The band gap is 1.7 eV in AgGaSnSe₄, against 0.93 eV in Cu0.2Ag0.8InTe2.